For Rh₂S₃, Eg = 0.8 eV.

RhBi₂ is a metal, with no band gap.

ReO₃ has no band gap: it is a metal.

Re has no band gap: it is a metal.